formula	shear modulus (measured) [GPa]
RbCoF3 (Pm-3m)	39.7
NdPO4 (P21/c, polycrystal)	63
Mo5SiB2 (I4/mcm)	151
Ca(HO)2 (P-3m1)	20.9
Fe2.925Ca0.081Mg0.069Al1.9Si3O12 (Ia-3d, 298 K)	94.1
CsCaF3 (Pm-3m)	30.6
TaB2 (P6/mmm, powder)	228
GeTe (R3m)	20
Fe3Si (Fm-3m)	88
Mg2SiO4 (Pnma, 295 K)	81.1
W (Im-3m, polycrystal)	162.4
Al (Fm-3m, 0 K)	29.61
Al2O3 (R-3c)	165.3
Np (Pnma, polycrystal, 298 K)	82
TmZn (Pm-3m, 300 K)	38.1
AlNi (Pm-3m, polycrystal, 295 K)	71.5